Tl₂Sn(AsS₃)₂ and GaP0.8As0.2 have energy gaps of 1.68 and 2.2 eV, respectively.

The energy gap of UAsTe is 0 eV, as it is metallic.

With an energy gap of 0.6 eV, FeAsSe is a semiconductor.

Consider As, which has an energy gap of around 0.3 eV.

BAs is a semiconductor with an energy gap of 1.82 eV.

With an energy gap of 0.19 eV, As0.41P0.59 is a narrow-gap material.

K₇TaAs₄ is a semiconductor. Its energy gap is around 1.8 eV.

LaFe₄As₁₂ has an energy gap of 0 eV. It is a metal.

As₂O₃ is characterized by an energy gap of 4.0 eV.